How wide is the band gap in lithium iodate (LiIO3)? It's about 4.37 eV.

The band gap is 9.4 eV in lithium chloride, against 1.35 eV in Li2NiSn3S8.

For lithium aluminide, the band gap is zero.

LaFe4P12 is a metal (Eg = 0 eV).

The valence and conduction bands of LaFS0.51Se0.49 are separated by 2.35 eV.